| Crystal | $E_g$ (eV) |
|---|---|
| PuPt3 | 0 |
| LaPt | 0 |
| SrPtGe3 | 0 |
| UPt5 | 0 |
| NpPt3 | 0 |
| yttrium platinum borocarbide (YPt2B2C) | 0 |
| PuPt2In7 | 0 |
| PuRu2 | 0 |
| PuCoGa5 | 0 |
| plutonium beryllide | 0 |